Reported measurements

compound	unit cell (experimental)
ZnGeN2 (Pna21, powder)	b = 6.44 Å
Ce (P63/mmc)	a = 3.65 Å, c = 5.96 Å, 34.4 Å³ per atom
Ba2Cu2Te2P2O13 (C2/c, 293 K)	13.8 Å³ per atom
Pb0.98Cd0.02Te (Fm-3m)	a = 6.45 Å
BaHfS3 (Pnma)	a = 7 Å, b = 9.92 Å, c = 6.99 Å
Li6GdB3O9 (P21/c)	10.1 Å³ per atom
Cs2TlMoF6 (Fm-3m)	a = 9.39 Å, 20.7 Å³ per atom
Gd2O2CN2 (P-3m1, powder)	a = 3.78 Å
SiO2 (P1)	14.7 Å³ per atom
RbZnF3 (P63/mmc)	a = 5.9 Å, c = 14.43 Å, 14.5 Å³ per atom
Co0.86Te (P63/mmc)	a = 3.89 Å, c = 5.38 Å
MgB4Os3 (Cmcm)	a = 2.91 Å, b = 11.86 Å, c = 9.76 Å, 10.5 Å³ per atom
La1.9Ba0.1NiO4 (I4/mmm)	a = 3.86 Å, c = 12.73 Å
K3V3As2O14 (Pnma, 298 K)	a = 7.75 Å, b = 16.56 Å, c = 10.21 Å, 14.9 Å³ per atom
Al2Cd3Si3O12 (Ia-3d)	a = 11.76 Å, 10.2 Å³ per atom
C8H4FeO5 (C2/c)	12.5 Å³ per atom
H4Pb3C4Br4O4 (Pbcn, 298 K)	a = 8.22 Å, b = 14.72 Å, c = 10.73 Å, 17.1 Å³ per atom
PrCo2B2 (I4/mmm)	a = 3.6 Å, c = 9.95 Å
Ba2Cu3(SeO)2 (I4/mmm, powder)	a = 4.09 Å, c = 19.69 Å
CeCu2Si2 (I4/mmm, powder)	a = 4.1 Å, c = 9.91 Å
Al2.855Ge0.145Ni2 (P-3m1)	a = 4.04 Å, c = 4.88 Å
GdAl2Pd5 (I4/mmm)	c = 14.8 Å
Sr3Ge2N2 (P21/m)	22.3 Å³ per atom
Al2O3 (R-3c)	a = 4.76 Å